E_g(CdSnSBr2) = 2.72 eV.

Consider Bi4Ti3O12, which has a band gap of 3.1 eV.

AgBiI4 is a semiconductor whose band gap is 1.72 eV.

For DyBi, the band gap is zero.